For Cs2ZnGe3Se8, Eg = 2.31 eV. Consider CsAgTeS3, which has a band gap of 2.4 eV. For Cs2ZnGe3S8, the band gap is 3.32 eV. CsPb2Cl0.93Br4.07 exhibits a band gap of approximately 3.88 eV.